TaON (P21/c) has a wider band gap (2.4 eV) than CsTe2O6 (1.36 eV).

The conduction band of BaLa2Ti3O10 lies around 3.33 eV above its valence band.

Tritin tetraoxide (Sn3O4) has a band gap of about 2.9 eV.

For NdCuO2, E_g = 3.14 eV.

The accepted value for the band gap of Ge0.969Ga0.026Mo0.005O2 is around 4.6 eV.

For Sr(RuO3)2, the band gap is around 0.4 eV.

The conduction band of silver(I) arsenate lies 1.55 eV above its valence band.

Ruthenium dioxide (RuO2) is a metal (E_g = 0 eV).

For MgSn(OH)6, E_g = 4.09 eV.